| Crystal | Gap (eV) |
|---|---|
| UAgCu4 | 0 |
| CuBaSiTe3 | 1.65 |
| EuCu2SnSe4 | 1.55 |
| CuAl0.5Ga0.5O2 | 2.84 |
| CaCuO2 | 1.5 |
| Na0.75Cu0.25In5S8 | 1.85 |